| formula | value [mol% GeS2], experimental |
|---|---|
| GaAgS2 (I-42d, 720 K): Solubility limit of Ge, added as GeS2, in chalcopyrite AgGaS2 at 720 K: the tetragonal solid solution on the AgGaS2-GeS2 section extends from 0 up to this mole percentage of GeS2 | 32 |